Take the band gap of Cu3TaSe4 to be approximately 2.35 eV. Y2Ta2O5N2 has a band gap of approximately 2.2 eV. KBa2Ta3O10 has a band gap of 3.5 eV. TaSe2 has a band gap of 0 eV. It is a metal.